Reported measurements

compound & method & elastic constant C14 [GPa] \\
\hline
SiO2 (P3121, 298 K) & experiment & -18 \\